- Co2Ti0.6V0.4Sn (Fm-3m): unit cell (measured) a = 6.01 Å
- AgInTe2 (I-42d): unit cell (measured) a = 6.42 Å, c = 12.58 Å